Li2Cd3(SeO3)4 is known to have a band gap of around 4.88 eV.

The valence and conduction bands of Cd0.9432Zn0.0568Te are separated by 1.55 eV.

What is the band gap of Li4CdSn2S7? It is 2.59 eV.

Cd4SiSe6 is a semiconductor whose band gap is around 1.95 eV.